GdMo₆S₈ has no band gap: it is a metal.

The band gap of Gd₂CuO₄ (1.41 eV) is narrower than that of Ba₂GdInSe₅ (2.24 eV).

GdTe has a band gap of 0 eV. It is a metal.

Gd₄O₄Se₃ is a semiconductor whose band gap is approximately 1.46 eV.

Gd₂O₃ is characterized by a band gap of 5.3 eV.

Another example is Gd₄GaSbS₉, with a band gap of about 2.41 eV.

GdScS₃ exhibits a band gap of approximately 2.1 eV.

Ga₂Te₃ is a semiconductor with a band gap of 1.1 eV.

Ge0.969Ga0.026Mo0.005O2 is characterized by a band gap of about 4.6 eV.